Zinc arsenide (Zn3As2) is known to have a band gap of around 0.93 eV. Zn3WN4 exhibits a band gap of 4.0 eV. Ni0.5Zn0.5Fe2O4 is characterized by a band gap of 2.02 eV. It takes approximately 1.28 eV to lift an electron across the band gap of ZnCr2Se4. AgZnPS4 exhibits a band gap of 2.76 eV. The band gap in ZnFe4CoO8 amounts to around 1.31 eV. The band gap of Zn2Mo3O8 is approximately 1.9 eV. NdZnAsO has a 1.9 eV band gap. The band gap of UCo2Zn20 is 0 eV, as it is metallic. Take the band gap of CaMg1.42Zn0.58N2 to be 2.8 eV.